Na (Im-3m, polycrystal, 295 K) was studied experimentally, and its nanoindentation hardness equals 0.0023 GPa.

Nb (Im-3m, polycrystal) was studied experimentally, and its nanoindentation hardness equals 1.1 GPa.

As measured, ZnSe (F-43m) is found to have a nanoindentation hardness of 1.47 GPa.

AlN (P63mc, 295 K) was studied experimentally, and its nanoindentation hardness equals 18 GPa.

As measured, Ti0.65Ta0.11V0.24C (Fm-3m, load 0.006 N) is found to have a nanoindentation hardness of 32.2 GPa.

WC (P-6m2, load 0.006 N) was studied experimentally, and its nanoindentation hardness equals 31.1 GPa.

As measured, VN (Fm-3m, film, 300 nm, (001) face) is found to have a nanoindentation hardness of 14 GPa.

BaF2 (Fm-3m, (111) face) was studied experimentally, and its nanoindentation hardness equals 1.19 GPa.